In2FeS3.6Se0.4's band gap is about 1.33 eV.

AgGa0.5In0.5Se2 possesses a band gap of around 1.4 eV.

InAs is known to have a band gap of around 0.36 eV.

What is the band gap of Al0.66In1.34Se3? It is about 2.2 eV.

It takes 8.2 eV to lift an electron across the band gap of InF3.

LaIn3 has no band gap: it is a metal.

With a band gap of 0.65 eV, In4Se3 is a semiconductor.

The band gap in In0.7Ga0.3As amounts to 0.58 eV.

For Ga0.878In0.122As0.113Sb0.887, the band gap is approximately 0.58 eV.

TlInTe2 has a 0.86 eV band gap.